Sr₂CaWO₆ exhibits a gap of 3.6 eV. Going from BiYWO₆ to tricalcium tungstate (Ca₃WO₆), the gap rises from 2.71 eV to 3.6 eV. It takes around 2.46 eV to lift an electron across the gap of Ba₂CoWO₆.